Pb2TiOF(SeO3)2Cl
Band gap: 3.34 eV

Ti2Rh
Band gap: 0 eV

Y0.667Cu3Ti4O12
Band gap: 1.8 eV

Sr0.93La0.07TiO3
Band gap: 3.15 eV

bismuth tetratitanate
Band gap: 3.24 eV

NiTi
Band gap: 0 eV

Sr0.95Ti0.95Cu0.05O3
Band gap: 3.27 eV

Pb2Ti4O9F2
Band gap: 3.0 eV

PbHg3Ti4O12
Band gap: 2.12 eV

Ti2CuS4
Band gap: 0 eV